| Crystal | Bandgap (eV) |
|---|---|
| BaGeOS2 | 4.43 |
| NiS | 0.15 |
| Cu2ZnSn0.5Si0.5S4 | 1.7 |
| HfS1.66Se0.34 | 1.73 |
| Na6Si3S8O | 3.57 |
| Sr2SnS5 | 2.38 |